LaAl₂Ge₂ is a metal, with no band gap. Consider Si₂Al₄O₄N₄, which has a band gap of 5.0 eV. Manganese aluminium boride (Mn₂AlB₂) is a metallic conductor, and has no band gap. Barium aluminum sulfide (BaAl₂S₄) has a 4.1 eV band gap. What is the band gap of Al₂Y? It has none, as it is a metal. What is the band gap of strontium dodecaaluminate (SrAl₁₂O₁₉)? It is around 7.6 eV. The band gap of aluminum antimonide (AlSb) (1.6 eV) is narrower than that of dodecacalcium hepta-aluminate (Ca₁₂Al₁₄O₃₃) (7.0 eV). ThAl₃ is a metallic conductor, and has no band gap. Lithium calcium hexafluoroaluminate (LiCaAlF₆) is an insulator whose band gap is about 12.65 eV.